Take the bandgap of LiF to be approximately 13.7 eV. It takes about 2.29 eV to lift an electron across the bandgap of Li2PdO3. For Li, the bandgap is zero. LiEuAsS3 (Eg = 2.0 eV) is a semiconductor. The bandgap of Li4P2S6 (3.74 eV) is narrower than that of LiCl (9.4 eV). LiTaO3 is known to have a bandgap of 4.7 eV. The conduction band of LiSi2N3 lies 6.4 eV above its valence band. SrLiAl3N4's bandgap is 4.7 eV. For LiLuF4, Eg = 11.0 eV.